How wide is the band gap in Ca₃Al₂Ge₃O₁₂? It's around 6.0 eV. What is the band gap of CaAl₂Si₂? It has none, as it is a metal. LaAl₂Ge₂ has no band gap: it is a metal. What is the band gap of CuAl? It has none, as it is a metal. Take the band gap of Al₄SiC₄ to be about 2.5 eV. ScAlAu₂ has a band gap of 0 eV. It is a metal. The valence and conduction bands of AgAlO₂ are separated by 2.95 eV. (Al0.11Ga0.89)2O3 is a wide-gap material with a band gap of 4.88 eV. The band gap of CeAl₂Ga₂ is 0 eV, as it is metallic. Al₄SiO₈ is known to have a band gap of approximately 7.7 eV.